Table 2. Band gap of some solids
Material	Eg (eV)
Cu2MnSnSe4	0.88
Gd4O4Se3	1.46